The band gap is 3.5 eV for Gd2Ti2O7 and 4.66 eV for Ba2ScTaO6.